For Ba₃GeS₅, the gap is around 3.0 eV.

It takes 1.16 eV to lift an electron across the gap of CuInS1.2Se0.8.

E_g(SnS) = 1.08 eV.

It takes about 0.95 eV to lift an electron across the gap of PtS₂.